Nb5SiB2
Forbidden gap: 0 eV

Lu3NbO7
Forbidden gap: 3.8 eV

Nb2PdSe5
Forbidden gap: 0 eV

NbRuB
Forbidden gap: 0 eV